| Compound | Eg (eV) |
|---|---|
| barium copper sulfur fluoride | 3.2 |
| calcium indium sulfide | 1.98 |
| NaSn0.5Mn0.5S2 | 0.7 |
| gadolinium sulfofluoride | 2.53 |
| UPS | 0 |
| LaS0.254Se0.746F | 2.28 |